For Sn3Se5S, E_g = 1.41 eV.

The band gap of Sn4Ir is 0 eV, as it is metallic.

Consider SnTe(PbSe)4, which has a band gap of approximately 0.14 eV.

Take the band gap of AlSnBO4 to be 3.73 eV.

Ag2SnTe3 is a narrow-gap material. Its band gap is 0.08 eV.

Ce2Sn5 is metallic, so its band gap is 0 eV.

For Li2SrSnS4, E_g = 3.1 eV.

For BaSn3, the band gap is zero.

The band gap of Cs2SnS14 is about 2.44 eV.

SrHgSnS4 (E_g = 2.72 eV) is a semiconductor.